For Ba3Sc1.5In0.5O5Cu2S2, the forbidden gap is about 2.8 eV. Take the forbidden gap of PrScO3 to be about 4.74 eV. ZnSc2Se4 and Cs2NaScI6 have forbidden gaps of 1.35 and 3.1 eV, respectively. Sc6RhTe2 is metallic, so its forbidden gap is 0 eV. What is the forbidden gap of Gd1.05Sc0.95Se3? It is about 1.2 eV. Os2Sc is a metal (Eg = 0 eV). ScSi is a metal, with no forbidden gap. Consider Gd3Sc2Ga3O12, which has a forbidden gap of approximately 6.4 eV. Eg(ZnSc2S4) = 2.1 eV.